CsCdYSe₃ has a band gap of around 2.54 eV.

The conduction band of Cs₃Bi₂Cl₉ lies 3.28 eV above its valence band.

The band gap in CsSn0.28Ge0.72Br3 amounts to about 2.3 eV.

For Cs₂TeI₆, $E_g$ = 1.5 eV.

Cs2SnCl5.77Br0.23 is a wide-gap material. Its band gap is around 4.63 eV.

CsLa₂Ti₂NbO₁₀ is a wide-gap material with a band gap of 3.85 eV.

Cs₂Ga₂Se₅ is characterized by a band gap of approximately 2.08 eV.

CsZn0.25W1.75O6 has a wider band gap (3.5 eV) than Cs3Bi1.34Sb0.66Br9 (2.49 eV).

Another example is Cs₂HfCl₆, with a band gap of 5.6 eV.